Table 2. Band gap of some solids
Material	E_g (eV)
KClO3	8.0
K2Cd(SeO3)2	4.77